[experimental] Cu2O (Pn-3m, 295 K): unit cell = a = 4.27 Å
[experimental] GaBr3 (P21/c): unit cell = 32.8 Å³ per atom
[experimental] H16C6O3 (P2/c, 90 K): unit cell = 8.2 Å³ per atom
[experimental] Rb1.86Mo6Se6 (P63/m): unit cell = a = 9.26 Å, c = 4.49 Å